CsInTe2
Gap: 2.16 eV

Sr2TaInO6
Gap: 3.84 eV

Na2In2GeSe6
Gap: 2.47 eV

In4SnSe4
Gap: 1.6 eV